Bi0.5Na0.5TiO3 is a wide-gap material. Its gap is approximately 3.3 eV. Ti0.75Zr0.25 is a metallic conductor, and has no gap.